Experimental results

formula	value (experimental) [GPa]
Sc (P63/mmc, polycrystal, 297 K): Zero-pressure bulk modulus, -V dP/dV, of hcp Sc from a Birch-Murnaghan fit to its volume under compression at 297 K (hcp phase, below 23 GPa), with the pressure derivative fixed at 4.0	60.2
ZnTe (F-43m, zincblende to cinnabar, 300 K): onset of zincblende to cinnabar transition on compression	9
Na3SbS4 (I-43m, powder): Pressure at which tetragonal Na3SbS4 transforms into the cubic phase on compression (displacive transition; the cubic phase is the one found above this pressure)	2.9
HfSe2 (P-3m1, 295 K): Pressure up to which HfSe2 stays single-phase 1T (P-3m1) on room-temperature compression; above it diffraction peaks of a high-pressure phase appear (onset of a first-order transition, complete at 24 GPa)	18
ZrO2 (P21/c, powder, 298 K): Zero-pressure isothermal bulk modulus K0 = -V dP/dV of monoclinic ZrO2, from the fall of cell volume under hydrostatic pressure at 298 K (Birch-Murnaghan fit with K0' = -3.6)	159
CaS (Fm-3m, powder): Pressure at which rock-salt (B1) CaS transforms on static compression to the CsCl (B2) structure; the transition is first order and reversible with small hysteresis	40
FeS (P4/nmm, powder, tetragonal anti-PbO type, 300 K): tetragonal to orthorhombic	3.3
CO2 (Pa-3, 300 K): Adiabatic bulk modulus of CO2-I under a pressure of 1.74 GPa at 300 K (the value itself, which rises with pressure)	15.15
CuAgO2 (C2/m, powder): Cell volume response of AgCuO2 to applied pressure (not biaxial strain): zero-pressure bulk modulus, -V dP/dV, positive meaning the volume shrinks on compression; no structural distortion or decomposition up to 36.3 GPa	118.2
Na2O (Fm-3m, powder, 295 K): Pressure above which antifluorite Na2O turns amorphous on compression at room temperature (lower end of the observed range, 15.9 to 17.3 GPa; the change reverses on decompression)	15.9
AlPO4 (P3221, powder): Pressure above which berlinite (alpha-AlPO4) transforms on compression to a crystalline Cmcm phase	13
Co (Fm-3m): Zero-pressure isothermal bulk modulus K0 = -V dP/dV of fcc Co (volume falls as pressure rises), from a third-order Birch-Murnaghan fit with thermal and magnetic corrections to P-V-T data up to 57 GPa and 2400 K, with V0 fixed at 6.753 cm3/mol and K' = 4.7; uncertainty 3 GPa	196
Fe (Im-3m, bcc (alpha) to hcp (epsilon), 300 K): alpha-Fe to epsilon-Fe	13
LiInCr4O8 (F-43m, powder, cubic to tetragonal HP-1): cubic F-43m to tetragonal I-4m2 on compression	14
TbMnO3 (Pnma, orthorhombic perovskite, 11 K): cycloidal to E-type antiferromagnetic order	4.5
VSe2 (P-3m1, powder, 295 K): Zero-pressure bulk modulus B0 describing the fall of the 1T-VSe2 cell volume with pressure up to about 12 GPa (third-order Birch-Murnaghan fit, V0 = 59.4 A^3, B0' fixed at 16.6)	23.9
Fe3Sn2 (R-3m, 100 K): Approximate pressure at which, on compression at 100 K, the c-axis ferromagnetic signal of Fe3Sn2 (XMCD in 1.3 T) falls to the level of the low-temperature state, read as the moments tilting away from c rather than shrinking	10
EuNi2Ge2 (I4/mmm, powder): Applied pressure (compression, not uniaxial stress) around which EuNi2Ge2 undergoes its valence transition from Eu2+ to Eu3+, about 5 GPa, seen as a 9.3 mm/s change in the 151Eu Mössbauer isomer shift	5
Ba(AsPd)2 (I4/mmm, powder, 295 K): Bulk modulus B0 of a separate second-order Birch-Murnaghan fit to the stiffer high-pressure branch of the volume-pressure curve of BaPd2As2, above the 12 GPa lattice anomaly and below 27.2 GPa, in silicone oil (not the ambient-pressure modulus; uncertainty 3 GPa)	142
Ag2S (P21/c, monoclinic phase I to orthorhombic phase II): P21/n (phase I) to P212121 (phase II)	5.1
MnS2 (Pa-3, powder): Hydrostatic pressure (compression, not uniaxial stress) above which the cubic pyrite structure of MnS2 collapses into a disordered phase on loading at room temperature	11.85
ZnTe (F-43m, powder, zinc blende to cinnabar): zinc blende (ZnTe-I) to cinnabar (ZnTe-II), onset on compression	9.6
CaF2 (Fm-3m, fluorite to cotunnite, 300 K): fluorite to cotunnite-type	9.6
Fe3Sn2 (R-3m, 300 K): Approximate pressure at which the local Fe moment of Fe3Sn2 drops (high-spin to low-spin) on compression at 300 K, together with a structural transition; below it the Fe K-beta emission spectra overlap	20
In2O3 (Ia-3, powder): Pressure above which laser-heated In2O3 goes from the Rh2O3(II)-type Pbcn phase to a denser primitive orthorhombic phase, 40 GPa. The new phase was identified in the authors' later paper as alpha-Gd2S3-type (Pnma). The starting material was cubic Ia-3	40
LaGaO3 (R-3c): Approximate pressure of the orthorhombic (Pbnm) to rhombohedral (R-3c) transition of LaGaO3 with 6% of La replaced by Nd, up from 2.2 GPa in the undoped crystal	5.5
Ba2YHO3 (P4/nmm, powder, anion-ordered Ruddlesden-Popper-type layered perovskite, tetragonal, 300 K): first structural transition, assigned to B1-B2 reordering in the hydride-rich layer; observed between 9 and 13 GPa	10
TiSe2 (P-3m1, 1T trigonal to trigonal HP1, 300 K): low-pressure trigonal to HP1 trigonal phase	4
EuO (Fm-3m, NaCl-type to CsCl-type): NaCl-type to CsCl-type structural transition	40
CdCr2O4 (Fd-3m, cubic normal spinel to high-pressure phase, 300 K): pressure-induced structural transition, from anomaly in crystal-field excitations	15
InP (F-43m, 295 K): Zero-pressure isothermal bulk modulus B0 = -V dP/dV of zinc-blende InP, from a third-order Birch-Murnaghan fit to its volume against pressure at room temperature (with B0' = 3.9)	74
Ti (P63/mmc): Shrinkage of the volume of hcp α-Ti under pressure, given as the ambient bulk modulus K0 = -V dP/dV of a Birch-Murnaghan fit to pressure-volume-temperature data up to about 8 GPa, with K0' fixed at 4.0	114